Reported measurements

- Sm2Ti2O7 (Fd-3m, at 0.05 K, by neutron diffraction, on a single crystal): direction of the moments (experimental) along the local [111] axes, towards or away from each Sm tetrahedron's centre
- FePO4 (P3121, below 17 K, by neutron diffraction and Mössbauer spectroscopy, on a powder): direction of the moments (experimental) along c
- DyCoO3 (Pnma, of the Dy moments, at 0.25 K, by neutron diffraction, on a powder, for Dy): direction of the moments (experimental) 62° to either side of the 5.17 Å axis, in the plane normal to the 7.40 Å axis
- LiFe2F6 (P42nm, at liquid-helium temperature, by neutron diffraction, on a powder): direction of the moments (experimental) along c